The accepted value for the band gap of BaFMgBi is about 0.9 eV. The valence and conduction bands of LaSF are separated by around 2.8 eV. The accepted value for the band gap of CF0.5 is 2.2 eV. Ag2F has no band gap: it is a metal. Zn2NF is known to have a band gap of 2.8 eV. LiF has a band gap of 13.7 eV. What is the band gap of LaS0.254Se0.746F? It is 2.28 eV. Another example is AlF3, with a band gap of 11.0 eV. $E_g$(LaSeF (P4/nmm)) = 2.2 eV. NaSb3F10 exhibits a band gap of 5.0 eV.